Gd2S3 is a semiconductor whose band gap is around 2.55 eV.

What is the band gap of HfS0.4Se1.6? It is around 1.35 eV.

What is the band gap of NiTa3S6? It has none, as it is a metal.

NaSn0.5Fe0.5S2 is a semiconductor. Its band gap is 1.5 eV.

The conduction band of Cu6PS5Cl lies 2.22 eV above its valence band.

It takes 1.38 eV to lift an electron across the band gap of RuS1.96.